| Compound | Eg (eV) |
|---|---|
| Li2ZnSnS4 | 2.87 |
| Tl2SnSe3 | 1.3 |
| LaSn3 | 0 |
| La2Au3Sn6 | 0 |
| TlGaSn2Se6 | 1.86 |
| Ag2BaSnS4 | 1.88 |